{"formula": "TlCdN3O6 (Pm-3)", "source": "lab-measured", "unit cell": "a = 5.34 Å, 13.84 Å³ per atom"}
{"formula": "Li1.92Al1.08 (Cmcm)", "source": "lab-measured", "unit cell": "a = 4.658 Å, b = 9.767 Å, c = 4.49 Å"}
{"formula": "TiZn2O4 (Fd-3m)", "source": "lab-measured", "unit cell": "a = 8.47 Å"}
{"formula": "LaZn3As3 (Pnma, 296 K)", "source": "lab-measured", "unit cell": "a = 12.594 Å, b = 4.105 Å, c = 11.597 Å, 21.41 Å³ per atom"}
{"formula": "MgCl2 (P-3m1)", "source": "lab-measured", "unit cell": "a = 3.641 Å, c = 5.927 Å, 22.68 Å³ per atom"}
{"formula": "BaCaSn3 (Cmce, 293 K)", "source": "lab-measured", "unit cell": "a = 15.912 Å, b = 9.497 Å, c = 17.184 Å, 32.46 Å³ per atom"}
{"formula": "Ag4Au (Fm-3m)", "source": "lab-measured", "unit cell": "a = 4.081 Å"}
{"formula": "H8C4SNClO2 (P21/c, 173 K)", "source": "lab-measured", "unit cell": "10.75 Å³ per atom"}
{"formula": "TbAl3 (R-3m)", "source": "lab-measured", "unit cell": "a = 6.095 Å, c = 35.96 Å"}
{"formula": "Si0.026Ge0.974O2 (P3121)", "source": "lab-measured", "unit cell": "a = 4.983 Å, c = 5.634 Å"}
{"formula": "Fe2N0.91 (P6322, 295 K)", "source": "lab-measured", "unit cell": "a = 4.777 Å, c = 4.416 Å"}
{"formula": "CCl2F2 (Fdd2, powder, 1.5 K)", "source": "lab-measured", "unit cell": "a = 10.168 Å, b = 14.964 Å, c = 5.1 Å"}